compound	unit cell (experimental)
KZn2CdB2O6F (P-31c, 295 K)	a = 5.038 Å, c = 15.155 Å, 12.81 Å³ per atom
Pd0.9073Rh0.0927 (Fm-3m)	a = 3.881 Å
Mn6AgP7O24 (P21/m)	12.21 Å³ per atom
C14H14Cl2N2O4Pt (C2/c, 150 K)	a = 13.056 Å, b = 8.203 Å, c = 15.312 Å
C16F8I2 (P21/c, 123 K)	a = 11.826 Å, b = 5.078 Å, c = 14.472 Å
Al3Sc0.52Ti0.48 (Pm-3m)	a = 4.036 Å
Sr2MnO2Cu1.5Se2 (I4/mmm)	a = 4.067 Å, c = 17.883 Å
SrCuSb (P63/mmc, powder, 295 K)	a = 4.527 Å, c = 8.749 Å
CrAlCu2 (Fm-3m)	a = 5.809 Å
TiH2 (Fm-3m)	a = 4.432 Å, 7.25 Å³ per atom
Dy2TeO2 (I4/mmm)	a = 3.923 Å, c = 12.403 Å
FeCo (Pm-3m)	a = 2.857 Å, 11.66 Å³ per atom
Sr2Co0.50Fe0.50Te0.89O6 (C2/m, 295 K)	b = 5.605 Å
BaCoS2 (P2/c, powder, 300 K)	a = 4.576 Å, b = 8.942 Å, c = 6.441 Å
V0.2Cr1.8S3 (R-3, 295 K)	a = 5.928 Å, c = 16.703 Å
MnS (Fm-3m)	a = 5.22 Å
BaNiGe (Pnma, orthorhombic anti-SnFCl type, Pnma setting, 300 K)	a = 5.969 Å, b = 4.195 Å, c = 11.993 Å
Ge0.6Sn0.4Sb4Te7 (P-3m1)	a = 4.281 Å, c = 23.88 Å
Dy2CuB8O16 (P21/c)	9.87 Å³ per atom
SrCu2Ga (R-3m)	a = 4.271 Å, c = 15.925 Å
MgW (P2/c)	32.58 Å³ per atom
NpP4S12 (I41/a, 100 K)	a = 12.832 Å, c = 9.817 Å, 23.77 Å³ per atom
GeSnSb2Te5 (P-3m1, 9P layered trigonal)	a = 4.275 Å, c = 17.416 Å
BaLa2ZnO5 (I4/mcm)	a = 6.91 Å, c = 11.598 Å, 15.38 Å³ per atom